Gap
- Mo4Ru2Se8: 1.3 eV
- Re6Se8Cl2: 1.58 eV
- MoSe2: 1.1 eV
- ZnLa2Se4: 1.86 eV
- Y4Ti(SeO)4: 0.32 eV
- SnMo6S6Se2: 0 eV